GdPt₃Si
Band-gap energy: 0 eV

Ca₂GdSbO₆
Band-gap energy: 4.7 eV